compound	value (measured) [cm-1]
Bi2Se3 (R-3m, nanostructure, 2 layers): Frequency of the lowest interlayer shear mode (layers sliding in plane) in a Bi2Se3 sheet 2 quintuple layers thick; it rises as the sheet gets thinner and is absent in the bulk	12.7
CdSe (F-43m, 300 K): Main TO phonon frequency of zincblende Cd1-xZnxSe at x = 0.89 (205.4 cm-1 in pure ZnSe; it rises with Zn content)	201.6
GaP (F-43m): Approximate frequency of the AlP-like zone-centre LO mode in Ga1-xAlxP with half of the Ga replaced by Al (x = 0.5)	480
MoSe2 (P63/mmc, nanostructure, 4 layers, 4 K): Shift of the A1g Raman mode at 4 K, Cl-doped minus undoped (negative = softer), in 3-5 layer MoSe2 implanted with 5e12 Cl/cm2 and annealed; attributed to coupling with the donated electrons	-0.05
AlN (P63mc, film): Frequency of the GaN-like E2(high) Raman mode in wurtzite AlN with 77% of the Al replaced by Ga; it lies below the AlN-like E2(high) mode and falls as Ga increases	575
TiO2 (P42/mnm): Frequency of the O-H stretching local vibrational mode introduced by a positively charged interstitial hydrogen in rutile, at liquid-helium temperature	3287
InAs (F-43m, film, 295 K): Frequency of the local vibrational mode of isolated, dilute 12C substituting for As in InAs, at room temperature	527
NaCl (Fm-3m, 4.2 K): Frequency of the highest of five far-infrared resonant modes assigned to F-F pairs in NaCl with 1.8 mol% of Cl replaced by F, at 4.2 K (an absolute frequency, not a shift)	48.4
ZnCu2GeSe4 (I-42m, film): Raman frequency of the mixed S-Se mode that appears in Cu2ZnGeSe4 on alloying, with about 50% of the Se replaced by S (up from 221 cm-1 at 27% S)	228
CdSe (F-43m, nanostructure, 0.9 nm, 77 K): Raman frequency of the CdSe-like LO phonon with 80% of the Se replaced by S, down from 203.7 cm-1 in pure CdSe (0.9 nm nanoplatelets, 77 K)	194.9
NiO (R-3m, film, 15 K): Frequency at about 15 K of the upper TO phonon of NiO (polarised perpendicular to the antiferromagnetic [111] axis) under 0.48% biaxial tensile strain in the cubic (001) plane; a relaxed film gives 404.5 cm-1	380.9
MgSiO3 (Pnma, polycrystal): Centre of the Fe2+ crystal-field (d-d, 5E to 5T2) absorption bands inside the gap, for Fe on the Mg site of Mg0.94Fe0.06SiO3 perovskite at ambient pressure	7000